When K3AlF6 (I41/a, 298 K) is measured, the formation enthalpy is -3330 kJ/mol. When LuS (Fm-3m, powder, 298 K) is measured, the formation enthalpy is -416.6 kJ/mol. Researchers measured SnF4 (I4/mmm) and found that its formation enthalpy is -1171 kJ/mol. Researchers measured ZnO (P63mc, wurtzite) and found that its formation enthalpy is -350.2 kJ/mol. When GeTe (R3m, powder, 298 K) is measured, the formation enthalpy is -49.5 kJ/mol. When AsI3 (R-3, 298.15 K) is measured, the formation enthalpy is -58.2 kJ/mol. Researchers measured TiBr4 (Pa-3, powder, 298.15 K) and found that its formation enthalpy is -616.5 kJ/mol. Researchers measured ZrTe2 (P-3m1, powder, 298.15 K) and found that its formation enthalpy is -294.1 kJ/mol. When LaSn3 (Pm-3m, powder) is measured, the formation enthalpy is -242.8 kJ/mol. Researchers measured La3Zn22 (I41/amd, powder, 298 K) and found that its formation enthalpy is -647.4 kJ/mol. Researchers measured TaC0.996 (Fm-3m) and found that its formation enthalpy is -148.1 kJ/mol. When Li2C2 (Immm, 298.15 K) is measured, the formation enthalpy is -59.4 kJ/mol. Researchers measured NaClO4 (Cmcm, powder, 298.15 K) and found that its formation enthalpy is -382.8 kJ/mol. When LiI (Fm-3m, 298 K) is measured, the formation enthalpy is -270 kJ/mol. Researchers measured CuTe (Pmmn, give or take 0.016, at 298 K, from the electromotive force of cells) and found that its formation enthalpy is -23.5 kJ/mol. Researchers measured CuCl2 (C2/m, 298 K) and found that its formation enthalpy is -219.1 kJ/mol. Researchers measured Ni2SiO4 (Pnma, 298 K) and found that its formation enthalpy is -1400 kJ/mol. Researchers measured La2.667S4 (I-43d) and found that its formation enthalpy is -1573 kJ/mol. When Al4C3 (R-3m, at 298 K, by solution calorimetry) is measured, the formation enthalpy is -207 kJ/mol. Researchers measured LuCl3 (C2/m, 298 K) and found that its formation enthalpy is -981.1 kJ/mol. Researchers measured Li2Se (Fm-3m, 298 K) and found that its formation enthalpy is -420 kJ/mol. When BaO (Fm-3m) is measured, the formation enthalpy is -548 kJ/mol. When CsO2 (I4/mmm, 298 K) is measured, the formation enthalpy is -286 kJ/mol. Researchers measured Cu1.8Ag0.2GeS3 (Cc, 298 K) and found that its formation enthalpy is -211 kJ/mol.